Table 1. Forbidden gap of some solids
Material	E_g (eV)
terbium chromite	3.27
sodium nitrite (NaNO₂)	3.14
BiB₂O₄F	4.43
nickel(II) aluminate (NiAl₂O₄)	3.34